Experimental results

formula & method & unit cell \\
\hline
As4S5 (P21/m) & experiment & a = 7.973 Å, b = 8.096 Å, c = 7.148 Å \\
CeRh6Ge4 (P-6m2, powder, hexagonal, 4 K) & experiment & a = 7.144 Å, c = 3.846 Å \\